Table 6. Bandgap of some solids
Material	E_g (eV)
scandium(III) selenide (Sc2Se3)	2.13
scandium arsenide	0
SrScCuS3	2.24
CdSc2S4	2.3
scandium (Sc)	0
B2OsSc	0
B4Ru4Sc	0
Sc3Rh	0
yttrium scandium aluminum garnet (Y3Sc2Al3O12)	6.0
NaScTe2	1.2